Sr2Cu(ClO)2 is characterized by an energy gap of 2.0 eV. For Cu2Lu, the energy gap is zero. CuSe3Br is characterized by an energy gap of 2.0 eV. CuLaPbS3 is characterized by an energy gap of 1.5 eV. E_g(Ti0.995Cu0.005O2) = 3.17 eV. For copper manganese tin selenide, E_g = 0.88 eV.